What is the band gap of Al4SiO8? It is 7.7 eV. Take the band gap of Pb0.4Ca0.3Sr0.3MoO4 to be 3.4 eV.